Values from experiment

composition, source, value [fraction of the 110 reciprocal lattice vector]
"CrB2 (P6/mmm): Propagation vector of the observed cycloidal order of the Cr moments, as a fraction of the 110 reciprocal lattice vector (0 is parallel order, 0.25 a turn of 90 degrees and 0.5 a turn of 180 degrees from one (11-20) Cr plane to the next)", lab-measured, 0.285